Measured properties

formula	value (lab-measured) [A^3 per mol% CdS]
PbS (Fm-3m): Decrease of the cubic unit-cell volume (4 formula units) of rock-salt Pb1-xCdxS per mole percent of CdS replacing PbS; linear fit V = 209.151 - 0.4389 x (mol% CdS) in cubic angstroms, over 0 to 16.27 mol% (positive means the cell shrinks)	0.4389